Band-gap energy
- Ca5Bi2(NH)2: 0.94 eV
- strontium niobium oxynitride (SrNbO2N): 1.8 eV
- LaNi2AsN: 0 eV
- manganese carbodiimide (MnCN2): 3.4 eV